- KBiS2 (Fm-3m, diffuse reflectance): band gap (measured) 1.23 eV
- Zn0.98Cr0.02O (P63mc, doped, wurtzite, UV-Vis diffuse reflectance): band gap (measured) 3.18 eV
- AgBr (Fm-3m, an indirect gap, at 4.2 K, by optical absorption, on a pure crystal): band gap (measured) 2.69 eV
- LiAsSe2 (Fm-3m): band gap (measured) 1.11 eV
- TlBiP2Se6 (P21/c, powder, diffuse reflectance, 295 K): band gap (measured) 1.27 eV
- LiNb0.55Ta0.45O3 (R3c, ferroelectric solid solution, UV-vis absorption): band gap (measured) 3.9 eV
- Cs1.96K0.04AgBiBr6 (Fm-3m, diffuse reflectance, 300 K): band gap (measured) 1.75 eV
- Al0.85Ga0.15As0.559Sb0.441 (F-43m, photocurrent onset at room temperature): band gap (measured) 1.56 eV